Laboratory data

CaCO3 (R-3c) | measured | elastic constant C14 -20 GPa